Forbidden gap
- Mn0.47Zn0.53SiN2: 3.8 eV
- Sr2Si5N8: 4.68 eV
- NdHfO2N: 3.4 eV
- neptunium nitride (NpN): 0 eV